What is the energy gap of CuIn0.88Ga0.12Se2? It is about 1.02 eV. Sr₂Cu(ClO)₂ ($E_g$ = 2.0 eV) is a semiconductor.